RbSc(SeO3)2 has a 4.9 eV band gap.

KClO3 is characterized by a band gap of around 8.0 eV.

Al23O27N5 has a 6.2 eV band gap.

The band gap in Al2O3 (sapphire) amounts to 9.0 eV.

CdSnO3 has a 3.0 eV band gap.

BaGeOS2 exhibits a band gap of 4.43 eV.

Another example is Ca2Ge7O16, with a band gap of about 5.5 eV.

Bi3SbO7 has a band gap of around 2.71 eV.

C14H14N2O2 is characterized by a band gap of 2.5 eV.

The valence and conduction bands of Ca2FeClO3 are separated by 2.19 eV.